| Material | Band-gap energy (eV) |
|---|---|
| neodymium hafnium oxide | 5.0 |
| NdGa2 | 0 |
| neodymium sesquiselenide | 1.6 |
| Nd3WO6Cl3 | 3.66 |
| NdCuTeO | 2.26 |
| Li2Nd2Ti3O10 | 3.65 |
| NdZnAsO | 1.9 |
| neodymium | 0 |
| neodymium orthoferrite (NdFeO3) | 2.06 |
| neodymium oxide (Nd2O3) | 4.6 |